Another example is Tl2Sn(AsS3)2, with a band gap of about 1.68 eV.

The valence and conduction bands of K7NbAs4 are separated by around 1.8 eV.

The valence and conduction bands of gallium arsenide are separated by 1.42 eV.

Consider Hg3AsS4Br, which has a band gap of 2.43 eV.

It takes 4.0 eV to lift an electron across the band gap of arsenious oxide.

Argon (Ar) is an insulator whose band gap is around 14.2 eV.

Cobalt aluminide (CoAl) is a metal, with no band gap.

Al1.04In0.96P2 is known to have a band gap of about 2.3 eV.

CePd2Al is a metal, with no band gap.

TaNi2Al is metallic, so its band gap is 0 eV.